Measured properties

CrPS4 (C2) | experimental | unit cell 20.2 Å³ per atom
H4C6OF2 (P212121, 200 K) | experimental | unit cell a = 4.93 Å, b = 10.18 Å, c = 10.92 Å, 10.5 Å³ per atom